Reported measurements

formula & method & unit cell \\
\hline
Li6CuB4O10 (P1, 153 K) & experiment & 9.40 Å³ per atom \\
Sr7Mn4O12 (P21/c) & experiment & 14.66 Å³ per atom \\
C2H2O4 (Pbca, 298 K) & experiment & a = 6.568 Å, b = 6.098 Å, c = 7.872 Å \\
ZnCu2SnSe4 (I-42m, polycrystal) & experiment & a = 5.692 Å \\
Na2Cu5TeS3O19 (P21/m, 293 K) & experiment & 12.54 Å³ per atom \\
Bi0.9Sb0.1 (R-3m, rhombohedral A7, hexagonal-axes setting, 300 K) & experiment & a = 4.51 Å, c = 11.78 Å \\
K2ZnBr4 (P21/m, 291 K) & experiment & 33.26 Å³ per atom \\
VPt (Pmma, powder) & experiment & a = 4.413 Å, b = 2.693 Å, c = 4.767 Å \\
CsSbO2 (C2/c, 293 K) & experiment & a = 8.102 Å, b = 9.772 Å, c = 5.576 Å \\
HoVO4 (I41/amd, powder, tetragonal zircon type, 300 K) & experiment & a = 7.122 Å, c = 6.289 Å \\
KTlCl4 (I41/a) & experiment & a = 6.892 Å, c = 15.327 Å, 30.33 Å³ per atom \\
Cs2TiBr2Cl4 (Fm-3m) & experiment & a = 10.381 Å \\
ErCuMg2 (Pmma, polycrystal) & experiment & a = 13.462 Å, b = 3.72 Å, c = 13.781 Å \\
H11C6SeBrN2 (P21/c, 150 K) & experiment & 10.54 Å³ per atom \\
Cu2OSeO3 (P213, powder, cubic P2_13) & experiment & a = 8.925 Å \\
Sr2YGaCu2O7 (Ima2) & experiment & a = 22.804 Å, b = 5.395 Å, c = 5.483 Å, 12.97 Å³ per atom \\
C7H10N2O5 (P21, 110 K) & experiment & 8.48 Å³ per atom \\
EuZnGeS4 (Fddd, 296 K) & experiment & a = 12.234 Å, b = 20.398 Å, c = 20.682 Å, 23.04 Å³ per atom \\
NaAlSi2O6 (C2/c, 213 K) & experiment & 10.04 Å³ per atom \\
Na5CuH2O4 (Pnma) & experiment & a = 6.074 Å, b = 8.912 Å, c = 12.01 Å, 13.54 Å³ per atom \\
Mn9Nb2Ge8 (Pnma) & experiment & a = 13.38 Å, b = 5.12 Å, c = 16.08 Å, 14.49 Å³ per atom \\
CeZn3Cu2 (P6/mmm) & experiment & a = 5.226 Å, c = 4.172 Å, 16.45 Å³ per atom \\
BaGd2NiO5 (Immm) & experiment & a = 3.786 Å, b = 5.828 Å, c = 11.48 Å, 14.07 Å³ per atom \\
Ba4EuRu3O12 (C2/m, powder) & experiment & a = 10.202 Å, b = 5.895 Å, c = 29.249 Å \\
MnCoSi (Pnma, powder) & experiment & c = 6.84 Å \\
KUH3SO8 (P21/c, 293 K) & experiment & 12.30 Å³ per atom \\
NbSi2 (P6422) & experiment & a = 4.794 Å, c = 6.589 Å, 14.57 Å³ per atom \\
C8H7BF4O2Si (P-1, 100 K) & experiment & 11.61 Å³ per atom \\
Hf2Hg (I4/mmm) & experiment & a = 3.345 Å, c = 11.496 Å \\
K3MnC6N6 (P21/c) & experiment & 18.73 Å³ per atom \\
Co(PdTe)2 (Ibam, 295 K) & experiment & a = 6.305 Å, b = 11.1 Å, c = 5.234 Å \\
Ce25Ni49P33 (P-6m2) & experiment & a = 22.6 Å, c = 3.82 Å, 15.79 Å³ per atom \\